HfNCl (E_g = 3.5 eV) is a wide-gap material. HfRe2 is a metal (E_g = 0 eV). The forbidden gap of C18H10Cl2O2S2 is 2.08 eV. The forbidden gap of C16H24Cl4CuN2 is 2.53 eV. How wide is the forbidden gap in Cu(OH)Cl? It's approximately 2.4 eV. H2 is known to have a forbidden gap of about 15.0 eV.